Energy gap
- CeBRh₃: 0 eV
- B₂O₃: 9.0 eV